Reported measurements

[experimental] Sc2S3 (Fddd, polycrystal): Solid-solubility limit of Ni, added as NiS, in orthorhombic Sc2S3 at about 1070-1100 K, in mol% NiS along the Sc2S3-NiS join (a solubility, not an energy; beyond it Sc2S3 and NiS coexist, with no NiSc2S4): value = 32 mol% NiS